Reported measurements

[lab-measured] NbSe2 (P63/mmc): Approximate relative rise of the A1g and E2g(1) Raman phonon frequencies of 2H-NbSe2 per GPa of hydrostatic pressure, at low temperature and up to about 5 GPa; positive means the modes harden: value = 1 %/GPa
[lab-measured] MgO (Fm-3m, polycrystal, 298 K): relative change of the thermal conductivity per GPa of pressure (positive for a rise), near ambient pressure, from measurements up to 5 GPa at about 298 K: value = 4.7 %/GPa
[lab-measured] NbSe2 (P63/mmc, along c, 3.5 K): Linear compressibility -dln(c)/dP of the c axis of 2H-NbSe2 under hydrostatic pressure below 4.6 GPa at 3.5 K (charge-density-wave state); positive means c shrinks: value = 0.97 %/GPa
[lab-measured] Li2Ca (P63/mmc, polycrystal, 295 K): relative increase of the electrical resistivity with hydrostatic pressure at room temperature, up to 0.76 GPa: value = 13.3 %/GPa